As measured, La(SiPt)2 (P4/nmm, polycrystal, 295 K) is found to have a unit cell of a = 4.291 Å, c = 9.836 Å.